Band gap
- disilver dimolybdate: 2.63 eV
- Ag₂CdSiS₄: 2.56 eV